{"formula": "FeGe (P213, film): Approximate Co fraction y in cubic Fe(1-y)Co(y)Ge films at which the pitch of the spin helix diverges, marking a sign change of the Dzyaloshinskii-Moriya interaction", "source": "experimental", "value [Co fraction of the metal sites]": 0.45}